Laboratory data

composition	unit cell (measured)
AsPd2 (Cmc21)	a = 3.245 Å, b = 16.844 Å, c = 6.576 Å, 14.98 Å³ per atom
Co2H10C12S2O11 (C2/c, 173 K)	10.50 Å³ per atom
Ta0.5Hf0.5N0.5O1.5 (P21/c)	a = 5.043 Å, b = 5.101 Å, c = 5.243 Å
C5H13O3P (P21/c, 100 K)	a = 6.862 Å
Mg0.9Pd1.1 (P4/mmm)	c = 3.42 Å
Pb0.985Mn0.015S (Fm-3m, film)	a = 5.963 Å
Y2MnCrO6 (Pnma, 295 K)	a = 5.628 Å
HoMn5Ni2O12 (Pn-3, powder, 295 K)	a = 7.325 Å